Experimental results

## BaAu2O4 (I41/a)
Measured results
unit cell: a = 6.43 Å

## Mn2Mo3O8 (P63mc)
Measured results
unit cell: a = 5.8 Å, c = 10.242 Å

## Ba3Al3P5 (R-3c, 200 K)
Measured results
unit cell: a = 14.589 Å, c = 28.99 Å, 26.99 Å³ per atom

## Hf5Ga0.53Sn3 (P63/mcm)
Measured results
unit cell: a = 8.421 Å, c = 5.766 Å

## C5H8AgI2N2 (P-1, 293 K)
Measured results
unit cell: 13.15 Å³ per atom

## C14H8S (P21/c, 113 K)
Measured results
unit cell: 10.14 Å³ per atom

## YbBr2 (Pbca, 293 K)
Measured results
unit cell: c = 7.374 Å

## C3H7PO4N (P-1, 293 K)
Measured results
unit cell: 8.98 Å³ per atom

## Nb2P5 (Pnma, orthorhombic high-pressure phase, quenched, Pnma setting, 150 K)
Measured results
unit cell: a = 16.727 Å, b = 3.345 Å, c = 7.909 Å

## C3HCl2 (P21/c, 90 K)
Measured results
unit cell: 15.68 Å³ per atom

## HgH12C2Br4N2O (P21/m, 100 K)
Measured results
unit cell: 13.15 Å³ per atom

## TaFe1.6V0.4 (P63/mmc)
Measured results
unit cell: a = 4.873 Å, c = 7.944 Å

## YNi3CoSi (P6/mmm, hexagonal CaCu5-type, 300 K)
Measured results
unit cell: a = 4.896 Å, c = 3.967 Å

## Ga1.6Al0.4O3 (C2/m, monoclinic beta-Ga2O3 type, C2/m setting)
Measured results
unit cell: a = 12.138 Å, b = 3.013 Å, c = 5.772 Å

## SrCo2As2 (I4/mmm, powder, tetragonal ThCr2Si2-type, 7 K)
Measured results
unit cell: c = 11.79 Å

## C12H6Se6 (C2/c, 295.02 K)
Measured results
unit cell: a = 24.64 Å, b = 11.077 Å, c = 5.64 Å

## La (Fm-3m)
Measured results
unit cell: a = 5.304 Å, 37.30 Å³ per atom

## LiNi0.5Mn1.5O4 (Fd-3m, powder, cubic spinel)
Measured results
unit cell: a = 8.171 Å

## InAgW2O8 (P2/c)
Measured results
unit cell: 12.95 Å³ per atom

## Nb (Im-3m, film)
Measured results
unit cell: a = 3.305 Å

## Ge0.8Sn0.2Te (R3m)
Measured results
unit cell: c = 10.703 Å

## UCoGe (Pnma, powder, orthorhombic TiNiSi type, Pnma setting, 300 K)
Measured results
unit cell: a = 6.845 Å, b = 4.206 Å, c = 7.222 Å

## C16H8Cl2N2O2 (P21/c, 100 K)
Measured results
unit cell: a = 13.113 Å

## Sr3Pb1.046N0.81O0.06 (Pm-3m)
Measured results
unit cell: a = 5.242 Å